The gap of PRhTa is 0 eV, as it is metallic.

The valence and conduction bands of K₄Ce₂Ta₁₀O₃₀ are separated by around 2.3 eV.

RbTaN₂ is a semiconductor whose gap is approximately 2.5 eV.

The gap of KTaN₂ is approximately 2.5 eV.

ZnTa₂O₆ possesses a gap of about 4.36 eV.

CsNdTa₂O₇ has a 4.4 eV gap.